Values from experiment

## Fe (Im-3m, 300 K): Elastic constant C66 = (C11 - C12)/2 of iron after the change from bcc to hcp (epsilon), under 24 GPa of pressure at 300 K; the value for the hcp phase itself, not a difference
Measured results
value: 147 GPa

## SrAl2Si2O8 (C2/c, monoclinic feldspar): I2/c to P21/c
Measured results
value: 6.6 GPa